Laboratory data

[experimental] Gd2MnCoO6 (P21/c): unit cell = a = 5.316 Å